cesium triborate (CsB3O5)
Band gap: 7.42 eV

cobalt monoboride
Band gap: 0 eV

ytterbium hexaboride
Band gap: 0.3 eV

copper metaborate
Band gap: 4.0 eV

YNi4B
Band gap: 0 eV

B4Ir4Tm
Band gap: 0 eV

lithium tetraborate (Li2B4O7)
Band gap: 10.1 eV

Re3B
Band gap: 0 eV

ThB
Band gap: 0 eV

Ga0.997B0.003Se
Band gap: 1.96 eV